Table 7. Forbidden gap of some solids
Material	E_g (eV)
potassium triniobate	3.7
PrFeO3	1.99
RbPb2Nb3O10	2.6
Ag2Nb4O11	3.1